Measured properties

formula & method & unit cell \\
\hline
Sc2MnS4 (Fd-3m) & experiment & a = 10.606 Å, 21.30 Å³ per atom \\
SrHgAs2O7 (P-1) & experiment & a = 5.805 Å, b = 7.248 Å, c = 7.524 Å \\
In2Te2H2SO11 (C2/c, 293 K) & experiment & 13.00 Å³ per atom \\
VO2 (P21/c, powder, monoclinic M1, 300 K) & experiment & a = 5.352 Å, b = 4.521 Å, c = 5.38 Å \\
YbCo2Si2 (I4/mmm) & experiment & a = 3.852 Å, c = 9.689 Å \\
ZnH4C4N6 (Pbca, 293 K) & experiment & a = 9.777 Å, b = 14.146 Å, c = 9.959 Å, 11.48 Å³ per atom \\
C6H4O5N2 (P212121, 293 K) & experiment & a = 5.998 Å, b = 9.048 Å, c = 13.244 Å, 10.57 Å³ per atom \\
BaV4O9 (P2/c, 250 K) & experiment & 11.73 Å³ per atom \\
BaPtIn3 (I4/mmm) & experiment & a = 4.813 Å, c = 11.669 Å \\
DyNiH3SO7 (P212121, 293 K) & experiment & a = 6.132 Å, b = 6.491 Å, c = 13.256 Å, 10.15 Å³ per atom \\
LiVSe2 (Pm, powder, monoclinic zigzag chain structure, 100 K) & experiment & a = 6.241 Å, b = 3.563 Å, c = 6.343 Å \\
YIr2 (Fd-3m) & experiment & a = 7.5 Å, 17.58 Å³ per atom \\
C9H9NO4Zn (P-1, 273 K) & experiment & 10.10 Å³ per atom \\
CaMnSi2O6 (C2/c) & experiment & 11.65 Å³ per atom \\
GaP3H2O10 (P21/c) & experiment & 11.26 Å³ per atom \\
C7H5AlCl2O2 (P-1, 100 K) & experiment & 13.42 Å³ per atom \\
Sm3Ge13Ru4 (Pm-3n) & experiment & a = 9.016 Å, 18.32 Å³ per atom \\
KNbS2 (P63/mmc) & experiment & a = 3.345 Å, c = 16.22 Å, 19.65 Å³ per atom \\
LiVCuO4 (Imma) & experiment & a = 5.652 Å, b = 5.81 Å, c = 8.75 Å, 10.26 Å³ per atom \\
Er4O4Se3 (Cmcm, powder, 295 K) & experiment & a = 3.786 Å \\
MnAg4Sb2S6 (P21/c, 300 K) & experiment & 21.57 Å³ per atom \\
C3H5N5 (P21/c, 295 K) & experiment & 9.31 Å³ per atom \\
FeMoHSeO7 (C2/c, 293 K) & experiment & 12.29 Å³ per atom \\
PdSeTe (P-3m1, CdI2-type 1T, Se/Te disordered, 300 K) & experiment & a = 3.903 Å, c = 4.98 Å \\
La0.5Sr0.425Ca0.075FeO3 (R-3c) & experiment & a = 5.5 Å, c = 13.44 Å \\
Ho2Ti2O7 (Fd-3m) & experiment & a = 10.105 Å \\
Sr2MnSi2O7 (P-421m, powder, melilite, tetragonal, 10 K) & experiment & a = 8.121 Å, c = 5.149 Å \\
Eu3Fe5O12 (Ia-3d) & experiment & a = 12.497 Å, 12.20 Å³ per atom \\
Ta6S (P-1) & experiment & a = 5.243 Å \\
ZnH4C4(NCl)2 (Pmma, 295 K) & experiment & a = 12.169 Å, b = 3.576 Å, c = 7.066 Å \\
DyTlS2 (R-3m) & experiment & a = 3.998 Å, c = 22.41 Å \\
C6H4N2O4 (P21/c) & experiment & b = 5.47 Å \\